CsPbBr₂Cl is a semiconductor whose band gap is 2.57 eV.

The accepted value for the band gap of BiOBr0.375I0.625 is 1.76 eV.

InBr (E_g = 2.13 eV) is a semiconductor.

For CsEuBr₃, E_g = 2.9 eV.

Tl₂TeBr₆ is known to have a band gap of 2.06 eV.

The accepted value for the band gap of LaBr₃ is around 5.3 eV.